The valence and conduction bands of KSr4B3O9 are separated by 3.91 eV. KLaGeS4 is characterized by a band gap of 3.4 eV. Eg(K2ZnSe2) = 3.4 eV. The band gap of EuIr2 is 0 eV, as it is metallic. Barium iridate (BaIrO3) has a band gap of approximately 0.15 eV. ThIr is metallic, so its band gap is 0 eV.